Measured properties

CuBr2 (C2/m, powder): Slope of the Néel temperature (spiral antiferromagnetic order, 73.5 K at ambient pressure) with hydrostatic pressure up to about 1 GPa (positive means it rises on compression) by measurement -> value 21.9 K/GPa
PbAu2 (Fd-3m): Slope with hydrostatic pressure (not biaxial strain) of the temperature T1 at which cubic Laves Au2Pb distorts to a lower symmetry on cooling (97 K at ambient pressure), from 0 to 1.83 GPa; positive means that compression raises T1 by measurement -> value 19 K/GPa
CsMn(CN)3 (Fm-3m, powder): Single overall slope dTc/dp of the ferrimagnetic ordering temperature of cubic Cs2Mn[Mn(CN)6] under hydrostatic pressure (not uniaxial stress) from ambient to 1.0 GPa, measured in 100 mT; positive means Tc rises on compression by measurement -> value 7.4 K/GPa
PbSe (Fm-3m, powder): Clapeyron slope dT/dP of the boundary between rock-salt PbSe and its orthorhombic high-pressure phase, from onset pressures on compression at 150 K and 298 K only (positive = transition pressure rises with temperature) by measurement -> value 151 K/GPa